How wide is the bandgap in CrOCl? It's about 2.8 eV.

Sn3O4 is a semiconductor with a bandgap of around 2.9 eV.

For TiO2 (rutile), the bandgap is 3.0 eV.

The valence and conduction bands of Sr3Sc2Ag2Se2O5 are separated by 2.4 eV.

SrY2O4 has a 6.1 eV bandgap.

What is the bandgap of RbWTaO6? It is 3.8 eV.

Bi2Ga4O9 is a semiconductor. Its bandgap is 2.75 eV.

The bandgap in Pb2Pd(SeO3)2Cl2 amounts to about 1.96 eV.

Sr2GaSbO6 is a wide-gap material whose bandgap is 3.83 eV.

How wide is the bandgap in Eu2ZnGe2S6O? It's approximately 2.35 eV.